The band gap is 0.54 eV for KSnSb, 0.65 eV for Ca3AlSb3, 0.24 eV for Mg3Sb1.2Bi0.8, 0 eV for NdOs4Sb12, 0.16 eV for YPtSb, 1.2 eV for RuSb2Te, 2.95 eV for Cs3Sb0.26Bi1.74Cl9, 1.0 eV for Rb3Sb, 0 eV for Nb3Sb and 3.1 eV for SbNbO4.